Reported measurements

formula	unit cell (measured)
Li9Al4 (C2/m)	17.14 Å³ per atom
DyMg3 (Fm-3m)	a = 7.296 Å, 24.27 Å³ per atom
VO2 (P21/c)	9.84 Å³ per atom
Ba1.8Sr0.2SnO4 (I4/mmm, 295 K)	a = 4.144 Å, c = 13.273 Å
CsGaP3HO10 (C2, 295 K)	14.22 Å³ per atom
NaMnF4 (P21/c)	12.78 Å³ per atom
Zn2AsH3O6 (P21/c)	10.48 Å³ per atom
ZnGeN2 (Pna21, powder)	c = 5.19 Å
CeAl4Ni (Cmcm)	a = 4.142 Å, b = 15.855 Å, c = 6.642 Å, 18.17 Å³ per atom
Si(Hg2S3)2 (Cc, powder)	a = 12.302 Å, b = 7.103 Å, c = 12.279 Å
C22H14 (P-1, powder, 295 K)	a = 6.256 Å, b = 7.813 Å, c = 14.615 Å
In7Te10 (R32)	a = 14.873 Å, c = 18.91 Å, 35.52 Å³ per atom
Se (P3221)	a = 4.355 Å, c = 4.949 Å, 27.10 Å³ per atom
PbSn0.525Ti0.475O3 (P4mm)	a = 3.993 Å, c = 4.051 Å
SnS0.34Se1.66 (P-3m1)	a = 3.8 Å
Sr2CdPt2 (Immm, 293 K)	a = 4.56 Å, b = 5.935 Å, c = 9.187 Å, 24.86 Å³ per atom